| Material | Energy gap (eV) |
|---|---|
| Cu2BaSnSe2S2 | 1.63 |
| Yb2S3 | 2.38 |
| LaYbS3 | 1.6 |
| CuInS1.2Se0.8 | 1.16 |
| PdS2 | 0.7 |
| Ba3FeS4Cl | 1.65 |